Laboratory data

## SrVO3 (Pm-3m, for the 1s line, counted from the Fermi level, at room temperature, by x-ray photoemission, on a film, for O)
Experimental results
core-level binding energy: 529.7 eV

## SiC (F-43m, for the 1s line, counted from the valence band's top, by x-ray and ultraviolet photoemission, on an epitaxial film, for C)
Experimental results
core-level binding energy: 281.3 eV

## PdSe2 (Pbca, for the 3d5/2 line, counted from the valence band's top, by photoemission, on a single crystal, for Se)
Experimental results
core-level binding energy: 54.6 eV

## GaNi (Pm-3m, give or take 0.3, for the 2p3/2 line, counted from the Fermi level, by x-ray photoemission, on a polycrystal, for Ni)
Experimental results
core-level binding energy: 853 eV

## Co (P63/mmc, for the 2p3/2 line, counted from the Fermi level, by x-ray photoemission, on a sputtered and annealed pure metal, for Co)
Experimental results
core-level binding energy: 778.3 eV

## VSe2 (P-3m1, for the 3d5/2 line, counted from the Fermi level, at room temperature, by x-ray photoemission, on a single crystal, for Se)
Experimental results
core-level binding energy: 53.3 eV

## PdTe (P63/mmc, roughly, for the 3d5/2 line, counted from the Fermi level, by x-ray photoemission, on a single crystal, for Te)
Experimental results
core-level binding energy: 572.8 eV